Gd2O3 has a bandgap of around 5.3 eV.

E_g(Gd3Ga5O12) = 5.7 eV.

Consider Cu3GdS3, which has a bandgap of about 1.62 eV.

Consider Gd2SO2, which has a bandgap of approximately 4.6 eV.

GdFe2BiO6 is a semiconductor whose bandgap is 1.8 eV.

GdTe has no bandgap: it is a metal.